Table 3. Forbidden gap of some solids
Material	E_g (eV)
dithallium trioxide (Tl2O3)	1.4
thallium vanadium sulfide (Tl3VS4)	1.8
Tl2SiS3	2.6
Tl2GeS3	2.3
PdTl2	0
Tl5Te3	0
TlErP2Se6	2.13
ScTlS2	1.51
Tl4SiS4	2.2
thallium gallium disulfide	2.45